RbZn4As3 is characterized by an energy gap of approximately 0.58 eV. What is the energy gap of Na0.2K0.8AsSe2? It is 2.07 eV. For Ba2AsSbSe5, Eg = 1.43 eV. The energy gap of Ar is about 14.2 eV.